Sc(Fe3Ge2)2 (R-3m, polycrystal, 295 K): Magnitude of the magnetic hyperfine field at the Fe nuclei in antiferromagnetically ordered ScFe6Ge4 at room temperature (a single Mössbauer sextet, so all Fe sites alike) by measurement -> value 191 kOe
Cr2HgS4 (Fd-3m, polycrystal, 5 K): Approximate field needed to saturate the magnetisation of antiferromagnetic HgCr2S4 at 5 K under 5 kbar of hydrostatic compression, up from 10 kOe at zero pressure by measurement -> value 17 kOe